Ca2GeGa2S6O
Bandgap: 3.15 eV

PbFe0.5Nb0.5O3
Bandgap: 2.67 eV

Ti0.9532V0.0468O2
Bandgap: 3.12 eV

lead hafnium oxide (PbHfO3)
Bandgap: 3.4 eV